Consider GaPO4, which has a band gap of around 7.1 eV. The conduction band of Bi2Ga4O9 lies 2.75 eV above its valence band. Lu2CoGa8 is metallic, so its band gap is 0 eV. ThGa4Co is a metal (Eg = 0 eV).